Bandgap
- PbBi0.4Sb1.6Te4: 0.16 eV
- Cs2BiAgBr6: 2.19 eV
- EuCuBi: 0 eV
- Bi6Tl3: 0 eV
- Zr3Bi: 0 eV
- BiRh: 0 eV